Ce4Se3O4
Band gap: 1.69 eV

CePd2In
Band gap: 0 eV

CaCe2S4
Band gap: 2.15 eV

Ce2Zn17
Band gap: 0 eV